CuTe2I
Band gap: 1.2 eV

Y2I2C2
Band gap: 0 eV

Zn(IO3)2
Band gap: 3.9 eV

BaPd(IO3)4
Band gap: 1.97 eV